| Crystal | Band gap (eV) |
|---|---|
| Ba0.35Sr0.65Si2 | 1.15 |
| Al2SiO5 | 9.4 |